ZnTm₂S₄ is a wide-gap material. Its gap is 3.6 eV. Consider CdDy₂S₄, which has a gap of 2.5 eV. Mercuric sulfate has a gap of 4.13 eV. Take the gap of zinc thioaluminate (ZnAl₂S₄) to be 3.42 eV. How wide is the gap in CuInS1.2Se0.8? It's 1.16 eV. Bi2Te1.584S1.416 is a narrow-gap material. Its gap is around 0.2 eV.